For Tl3Bi3(PS4)4, the gap is 1.88 eV.

With a gap of about 2.92 eV, KAg2PS4 is a semiconductor.

Iridium diphosphide is a semiconductor with a gap of about 1.1 eV.

In3As2P's gap is around 0.7 eV.

Take the gap of Ca2CdP2 to be 1.98 eV.

The gap of Cd3PCl3 is about 2.7 eV.